Task: give the experimental result for Fe0.31Ni0.69 (Fm-3m).
Answer: elastic constant C12 146 GPa

Task: give the experimental result for Ge2Sb2Te5 (Fm-3m, polycrystal).
Answer: elastic constant C12 7 GPa

Q: What elastic constant C12 has been measured for CaF2 (Fm-3m, at room temperature, on a single crystal)?
A: 44.5 GPa.

Task: give the experimental result for CaWO4 (I41/a, 300 K).
Answer: elastic constant C12 63.5 GPa

Task: give the experimental result for KMgF3 (Pm-3m, 298 K).
Answer: elastic constant C12 44.1 GPa

Q: What elastic constant C12 has been measured for C (Fd-3m, doped, diamond)?
A: 123.2 GPa.

Task: give the experimental result for Fe2SiO4 (Pnma).
Answer: elastic constant C12 97.9 GPa

Q: What elastic constant C12 has been measured for LiBr (Fm-3m, 300 K)?
A: 18.7 GPa.

Task: give the experimental result for Au (Fm-3m, 0 K).
Answer: elastic constant C12 169.7 GPa

Q: What elastic constant C12 has been measured for Mn3Al2(SiO4)3 (Ia-3d, 295 K)?
A: 114 GPa.

Q: What elastic constant C12 has been measured for Fe2.925Ca0.081Mg0.069Al1.9Si3O12 (Ia-3d, 298 K)?
A: 111.3 GPa.

Q: What elastic constant C12 has been measured for K2SeBr6 (Fm-3m)?
A: 13.5 GPa.

Q: What elastic constant C12 has been measured for YCu (Pm-3m, 300 K)?
A: 48.4 GPa.

Q: What elastic constant C12 has been measured for AlSb (F-43m)?
A: 43.4 GPa.

Task: give the experimental result for CH4N2S (Pnma, give or take 0.2, at 280 K, by thermal diffuse x-ray scattering, on a single crystal).
Answer: elastic constant C12 2.1 GPa

Q: What elastic constant C12 has been measured for Fe0.562Ni0.438 (Fm-3m)?
A: 142 GPa.

Task: give the experimental result for CuAu4 (Fm-3m).
Answer: elastic constant C12 156.3 GPa

Task: give the experimental result for Fe0.107Ni0.893 (Fm-3m, 4 K).
Answer: elastic constant C12 152.8 GPa

Q: What elastic constant C12 has been measured for Mo (Im-3m, 300 K)?
A: 158 GPa.

Task: give the experimental result for Mn2.43Fe0.47Ca0.12Al1.98Si3O12 (Ia-3d, 298 K).
Answer: elastic constant C12 109.5 GPa

Task: give the experimental result for Y (P63/mmc, 295 K).
Answer: elastic constant C12 29.2 GPa

Q: What elastic constant C12 has been measured for ZrB12 (Fm-3m)?
A: 129 GPa.

Task: give the experimental result for TlCdF3 (Pm-3m).
Answer: elastic constant C12 38.5 GPa

Q: What elastic constant C12 has been measured for CaMg(CO3)2 (R-3)?
A: 68.5 GPa.

Q: What elastic constant C12 has been measured for Sr(NO3)2 (Pa-3, at 293 K)?
A: 29.2 GPa.

Task: give the experimental result for Ca2.99Mg0.01Fe1.96Al0.04Si3O12 (Ia-3d).
Answer: elastic constant C12 88.6 GPa

Q: What elastic constant C12 has been measured for TeO2 (P41212, 303 K)?
A: 51.1 GPa.

Q: What elastic constant C12 has been measured for LaSn3 (Pm-3m, 295 K)?
A: 42 GPa.

Q: What elastic constant C12 has been measured for Nb0.28Mo0.72 (Im-3m, 298 K)?
A: 146.6 GPa.

Task: give the experimental result for Ga2O3 (C2/m).
Answer: elastic constant C12 119.4 GPa

Q: What elastic constant C12 has been measured for CeB6 (Pm-3m)?
A: 16 GPa.

Q: What elastic constant C12 has been measured for EuO (Fm-3m, 78 K)?
A: 42.5 GPa.